Table 6. Bandgap of some solids
Material	Eg (eV)
GeSnS3	2.23
CsCuTeS3	2.15
Rb2Au2Cd2S4	2.81
Ba2ThS6	2.46
SrNdCuS3	1.94
Cu2MgSnS4	1.6
KYGeS4	3.15
K2ZnS2	3.9
Sm4GaSbS9	2.23
C10H4N4S4	2.61